Table 3. Bandgap of some solids
Material	Eg (eV)
copper antimony diselenide	1.1
Ba2GdInSe5	2.24
KCeSe4	1.59
bismuth selenide iodide (BiSeI)	1.32